Band gap
- BiGaTeO₆: 3.49 eV
- RuGa₂: 0.42 eV